Laboratory data

composition & method & value [mol% Yb2O3] \\
\hline
LaYbO3 (Pnma, polycrystal, 1873 K): Solubility limit of excess Yb (Yb in place of La) in perovskite LaYbO3: Yb2O3 content of the perovskite in equilibrium with cubic Yb2O3 at 1873 K, against 50 mol% when stoichiometric; uncertainty about 3 mol%; site occupancy was not measured & experiment & 54 \\